Reported measurements

By experiment, one obtains for U3Sb4Rh3 (I-43d) a unit cell of a = 9.501 Å.
Measurements on SrSe (Fm-3m) yield a unit cell of a = 6.232 Å.
By experiment, one obtains for Sr4I6O (P63mc, 150 K) a unit cell of a = 10.747 Å, c = 7.868 Å, 35.77 Å³ per atom.
By experiment, one obtains for Rb2Bi8Se13 (P21/m) a unit cell of 30.12 Å³ per atom.
Measurements on PH5C4N2O3 (P21/c, 293 K) yield a unit cell of 10.90 Å³ per atom.
Measurements on LiGaMo2O8 (P-1, 293 K) yield a unit cell of 12.93 Å³ per atom.
By experiment, one obtains for C18H14F2 (P-1, 183 K) a unit cell of a = 9.582 Å, b = 11.523 Å, c = 12.89 Å.
Measurements on K2PtCl6 (Fm-3m, 22 K) yield a unit cell of a = 9.665 Å, 25.08 Å³ per atom.